The bandgap is 2.53 eV in LaFS0.81Se0.19, against 2.1 eV in Cu₂WS₄. Nb₂PdS₅ is a metal, with no bandgap. It takes approximately 1.7 eV to lift an electron across the bandgap of RbHfCuS₃. Tl₂Sn(AsS₃)₂ has a 1.68 eV bandgap. It takes around 1.7 eV to lift an electron across the bandgap of Re₆S₈Br₂.